Values from experiment

formula & method & unit cell \\
\hline
MgSiP2 (I-42d) & experiment & a = 5.72 Å, c = 10.1 Å, 20.7 Å³ per atom \\
Ge (P43212, ST12 tetragonal (Ge-III)) & experiment & a = 5.93 Å, c = 6.98 Å \\
SmGa1.01Si0.99 (I41/amd, 120 K) & experiment & c = 14.21 Å \\
Be3P4H20C4N2O12 (C2/c, 293 K) & experiment & 9.6 Å³ per atom \\
C8H24Br3N4O4Pd (C2, 173 K) & experiment & 9.5 Å³ per atom \\
K2UCu3S5 (Cmcm, 153 K) & experiment & a = 3.94 Å, b = 13.81 Å, c = 17.5 Å, 21.6 Å³ per atom \\
Li3Ca0.435Sr0.565MnN3 (R-3, 295 K) & experiment & a = 5.81 Å, c = 18.85 Å \\
C2H5O2N (P21/c, 323 K) & experiment & 7.7 Å³ per atom \\
Ti0.633Cr0.367C0.974 (Fm-3m) & experiment & a = 4.25 Å \\
LaTaO4 (Pbca) & experiment & a = 7.46 Å, b = 7.83 Å, c = 11.22 Å, 13.7 Å³ per atom \\
TiNi1.058Sn (F-43m, doped, half-Heusler, 300 K) & experiment & a = 5.94 Å \\
CsP(HO2)2 (P21) & experiment & a = 7.9 Å, b = 6.32 Å, c = 4.89 Å \\
MgSiO3 (Pnma, orthorhombic distorted perovskite, 300 K) & experiment & a = 4.78 Å, b = 4.93 Å, c = 6.9 Å \\
C4H9FeN2O2S (C2/m, 173 K) & experiment & 10.6 Å³ per atom \\
NiH12Br2O14 (P-3) & experiment & a = 7.82 Å, c = 5.24 Å, 9.6 Å³ per atom \\
Fe4CoPB2 (I4/mcm) & experiment & a = 5.45 Å, c = 10.36 Å \\